Measured properties

UPt3 (P63/mmc, polycrystal, 1.2 K) by measurement -> plasma energy 2.6 eV
SrFe2As2 (Fmmm, in the basal plane, 5 K) by measurement -> plasma energy 0.769 eV